BaCo2As2 is a metal (E_g = 0 eV). BaPt4Ge12 is a metal (E_g = 0 eV). It takes 2.7 eV to lift an electron across the forbidden gap of Ba2MgMoO6. BaPd(IO3)4 is a semiconductor. Its forbidden gap is 1.97 eV. BaBiBS4 exhibits a forbidden gap of 2.34 eV. Going from Ba3Sc2Ag2Se2O5 to barium yttrium niobate, the forbidden gap rises from 2.58 eV to 3.8 eV. The valence and conduction bands of BaFe2(PO4)2 are separated by 1.5 eV. For BaCsFe4As4, the forbidden gap is zero. It takes 4.1 eV to lift an electron across the forbidden gap of BaSiN2.